| composition | refractive index, lab-measured |
|---|---|
| Al0.219Ga0.781As (F-43m, at 825 nm, 293 K) | 3.467 |
| NaCr(SiO3)2 (C2/c, at 589 nm, least principal value) | 1.765 |
| SrMoO4 (I41/a, at 1600 nm, along c) | 1.8708 |
| Al0.657Ga0.343N (P63mc, at 750 nm, along c) | 2.2 |